compound, source, band gap [eV]
"Cu3PSe4 (Pmn21, optical band gap)", lab-measured, 1.35
"LiCu3TiS4 (P-43m, powder, diffuse reflectance)", lab-measured, 2.23
"YFe0.95Co0.05O3 (Pnma, doped, orthorhombic perovskite, UV-visible absorption)", lab-measured, 2.34
"Zn3N2 (Ia-3, film, cubic anti-bixbyite, optical transmittance and reflectance)", lab-measured, 1.15
"Ga3Te2Se (C2/m, room-temperature photoluminescence)", lab-measured, 1.78
"Ta2NiS5 (Cmcm, orthorhombic layered Cmcm, infrared spectroscopy)", lab-measured, 0.27
"In0.532Ga0.468As (F-43m, zinc blende, photoluminescence, 300 K)", lab-measured, 0.73
NiPS3 (C2/m), lab-measured, 1.6
"In2Se3 (R3m, nanostructure, alpha, rhombohedral R3m, photoluminescence)", lab-measured, 1.38
"SnCl2 (Pnma, diffuse reflectance, 300 K)", lab-measured, 3.9
"Cu2ZnSnSe4 (I-4, film, kesterite, spectroscopic ellipsometry, 300 K)", lab-measured, 0.99
"Al0.95Ga0.05As0.56Sb0.44 (F-43m, photocurrent spectrum)", lab-measured, 1.61